For EuIr4In2Ge4, E_g = 0.26 eV. LaIrP is a metal, with no forbidden gap. Consider IrI3, which has a forbidden gap of 1.49 eV. The forbidden gap of Ge7Ir3 is 0 eV, as it is metallic.